What is the band gap of CaAlSi? It has none, as it is a metal.

The band gap of titanium monosilicide is 0 eV, as it is metallic.